Si3N4 (P63/m) | experimental | highest zone-centre phonon 1050 cm⁻¹
BaVS3 (P63/mmc) | experimental | highest zone-centre phonon 366 cm⁻¹